Water (H2O) is an insulator with a band gap of 7.4 eV. $E_g$(BaTeH2(OF2)2) = 5.9 eV. $E_g$(C4H8N2O3) = 4.95 eV. What is the band gap of CH6BF4N3? It is approximately 6.42 eV. Another example is KH3(SeO3)2, with a band gap of 4.88 eV. Yttrium trihydride (YH3) is a semiconductor whose band gap is about 2.45 eV.